| Compound | Forbidden gap (eV) |
|---|---|
| ZnCd3O4 | 2.8 |
| ZnDy2S4 | 3.1 |
| SrZnSnSe4 | 2.14 |
| ZnF2 | 7.0 |
| CuZn | 0 |
| ZnSnO3 | 3.5 |
| ZnTiO3 | 3.1 |
| Cd0.9Zn0.1Te | 1.57 |
| LiZnPS4 | 3.38 |
| ZnGaTe2 | 1.2 |